| Material | E_g (eV) |
|---|---|
| Ba2As2S4.8Se0.2 | 1.92 |
| copper cadmium germanium selenide | 1.2 |